SnO2 (P42/mnm): Mode Grüneisen parameter (B/ω)(dω/dP) of the B2g Raman mode (777 cm-1) of rutile-type SnO2 under hydrostatic pressure (positive means the frequency rises under compression) | experimental | value 1.56 dimensionless
Co2P (Pnma, (Pnma setting): Approximate axial ratio c/a (Pnma setting) reached at 48 GPa of quasi-hydrostatic pressure, not uniaxial stress. It rises roughly linearly from 1.17 at ambient pressure, because the a axis is about three times more compressible than c | experimental | value 1.26 dimensionless
SnO2 (P42/mnm): Mode Grüneisen parameter (B/ω)(dω/dP) of the soft B1g Raman mode (121 cm-1) of rutile-type SnO2, from hydrostatic pressures up to 0.4 GPa (negative means the frequency falls under compression) | experimental | value -10.44 dimensionless